| Crystal | $E_g$ (eV) |
|---|---|
| PrFeO3 | 1.99 |
| Pr2O3 | 3.8 |
| PrRu4As12 | 0 |
| Pr | 0 |
| Pr2TeO6 | 3.7 |
| PrZnAsO | 1.9 |
| PtS | 0.64 |
| EuGePt | 0 |
| InPt3 | 0 |
| PtSc | 0 |